Measured properties

- Al (Fm-3m, by positron annihilation): vacancy formation energy (experimental) 0.66 eV